| Material | E_g (eV) |
|---|---|
| Cs₄PbI₆ | 3.38 |
| cesium bismuth telluride | 0.1 |
| CsAgSe₄ | 1.63 |
| cesium vanadium trioxide | 3.1 |
| CsPbBr1.8Cl1.2 | 2.53 |
| Cs2SnCl4.25Br1.75 | 3.77 |